Reported measurements

[lab-measured] TiN (Fm-3m, powder, 298 K): Molar volume (per mole of Ti) at 298 K of rock-salt TiN with C on 20.0% and N on 73.8% of the anion sites, up from 11.48 cm3/mol for nearly pure TiN: value = 11.62 cm3/mol
[lab-measured] SiO2 (Cc, 298.15 K): Molar volume of SiO2 as rutile-type stishovite at 298.15 K and 1 bar, against 26.53 cm3/mol for low tridymite in the same table; changing tridymite to stishovite shrinks the volume by 47.2%: value = 14.01 cm3/mol
[lab-measured] TiN (Fm-3m, powder, 298 K): Molar volume (per mole of Ti) at 298 K of rock-salt Ti(C,N) with C on 58.3% and N on 39.3% of the anion sites, up from 11.48 cm3/mol for nearly pure TiN: value = 11.9 cm3/mol
[lab-measured] Fe (Im-3m, 296 K): Molar volume change of iron at the pressure-induced bcc to hcp transformation at 130 kbar and 23 degC, V(hcp) minus V(bcc); negative means contraction: value = -0.34 cm3/mol